Li0.031Ni0.969O has a band gap of 3.84 eV.

NiPS3 is a semiconductor. Its band gap is 1.6 eV.

NiMnSb is a metallic conductor, and has no band gap.

NbNi2Al is a metallic conductor, and has no band gap.